Measured properties

- BaHoFeCuO5 (P4mm): unit cell (measured) a = 3.875 Å, c = 7.657 Å
- LaRh4Sb9Sn3 (Im-3, filled skutterudite, 300 K): unit cell (measured) a = 9.272 Å
- C6H4N3Cl (Fdd2, 293 K): unit cell (measured) a = 14.264 Å, b = 22.802 Å, c = 8.226 Å, 11.94 Å³ per atom
- Ce7O12 (R-3): unit cell (measured) a = 10.34 Å, c = 9.629 Å, 15.64 Å³ per atom
- CuAgS (Pmc21, 13 K): unit cell (measured) a = 4.043 Å, b = 6.591 Å, c = 7.915 Å, 17.58 Å³ per atom
- C4H6ON4 (P21/c, 173 K): unit cell (measured) 8.48 Å³ per atom
- LiVCuO4 (Imma): unit cell (measured) a = 5.645 Å, b = 5.8 Å, c = 8.747 Å
- SrLaCuS3 (Pnma, powder): unit cell (measured) a = 11.242 Å, b = 4.111 Å, c = 11.599 Å
- C3H4O2 (P21, 150 K): unit cell (measured) 8.30 Å³ per atom
- H4C6SBr2 (P21/c, 173 K): unit cell (measured) 14.62 Å³ per atom
- La0.9Ba0.1FeO3 (Pnma, 295 K): unit cell (measured) b = 7.854 Å
- LaSrFeO4 (I4/mmm, K2NiF4-type tetragonal, 300 K): unit cell (measured) a = 3.874 Å, c = 12.713 Å
- FeSn2 (I4/mcm, 295 K): unit cell (measured) c = 5.32 Å
- KMnF3 (I4/mcm, powder, 140 K): unit cell (measured) a = 5.899 Å, c = 8.38 Å
- HCCl2 (P212121, 215 K): unit cell (measured) a = 8.869 Å, b = 10.501 Å, c = 12.835 Å, 18.68 Å³ per atom
- LaMg3 (Fm-3m, cubic BiF3-type): unit cell (measured) a = 7.468 Å
- Sn0.9Mg0.1O2 (P42/mnm): unit cell (measured) a = 4.726 Å
- Ba3P3I2 (Pnma): unit cell (measured) a = 17.195 Å, b = 4.624 Å, c = 14.272 Å, 35.46 Å³ per atom
- Ca3BiN (Pm-3m): unit cell (measured) a = 4.888 Å, 23.36 Å³ per atom
- PrFeC6O4N6H8 (Cmcm, 173 K): unit cell (measured) a = 7.492 Å, b = 12.929 Å, c = 13.79 Å, 12.84 Å³ per atom
- MgVFeO4 (Fd-3m, powder, 298 K): unit cell (measured) a = 8.396 Å
- Al1.995Fe0.005SiO5 (Pnma, 296 K): unit cell (measured) b = 5.771 Å
- CrSnRh2 (I4/mmm): unit cell (measured) a = 4.09 Å, c = 7.16 Å
- Ba2FeWO6 (I4/m, powder, 295 K): unit cell (measured) a = 5.755 Å, c = 8.125 Å